Some typical values of the forbidden gap are 0.29 eV for Pb7Bi4Se13, 0.25 eV for Pb0.97Ge0.03Se, 1.6 eV for Pb9As4S15, 0.41 eV for PbS, 2.57 eV for Pb2P2S6 and 0.32 eV for PbBi2Se4.